KHfCuSe3
Band-gap energy: 1.3 eV

Ba4SiSb2Se11
Band-gap energy: 1.43 eV

InSbSe3
Band-gap energy: 1.1 eV

CuInS0.4Se1.6
Band-gap energy: 0.99 eV

SmMo6Se8
Band-gap energy: 0 eV

KH3(SeO3)2
Band-gap energy: 4.88 eV